Some typical values of the gap are 4.42 eV for Zn₄B₆O₁₂Se, 2.1 eV for ZnSc₂S₄, 1.83 eV for ZnSc2S2.8Se1.2, 1.41 eV for Cu1.85Zn0.66Cd0.44SnS4.1, 3.54 eV for Li0.8Zn0.2Ge1.8Ga0.2N3, 5.93 eV for KZn₂BO₃Br₂, 2.26 eV for ZnTe, 2.6 eV for MnZn(GeN₂)₂, 1.57 eV for Cd0.9Zn0.1Te and 3.18 eV for Ba₂ZnS₃.